Zn5CdSe6 has a 2.43 eV bandgap. Ga0.2In1.8Se3 (E_g = 1.98 eV) is a semiconductor. Rb2Ag2GeSe4 is a semiconductor. Its bandgap is around 1.83 eV. Ag6HgSiSe6 is known to have a bandgap of 1.0 eV. Al0.28In1.72Se3 exhibits a bandgap of 2.0 eV. Iron diselenide is a semiconductor with a bandgap of approximately 0.9 eV. Ba2YInSe5 exhibits a bandgap of 2.31 eV. Cu2I2Se6 has a 1.95 eV bandgap. E_g(Rb3AuP2Se8) = 2.22 eV. The conduction band of Pb4SeBr6 lies 1.6 eV above its valence band.